Another example is RbBe₂BO₃F₂, with a forbidden gap of about 8.18 eV.

For Sb₄Cl₂O₅, Eg = 3.4 eV.

The forbidden gap in dysprosium orthochromite amounts to 3.28 eV.

Another example is Bi₂ClIO₂, with a forbidden gap of about 1.86 eV.